RbAu(IO₃)₄
Band gap: 2.5 eV

dimanganese boride
Band gap: 0 eV

titanium monoboride (TiB)
Band gap: 0 eV

yttrium tetraboride (YB₄)
Band gap: 0 eV

lutetium dodecaboride
Band gap: 0 eV

boron monosulfide (BS)
Band gap: 3.1 eV